According to lab measurements, CaZrO3 (Pnma, 298 K) has a formation enthalpy of -1767 kJ/mol.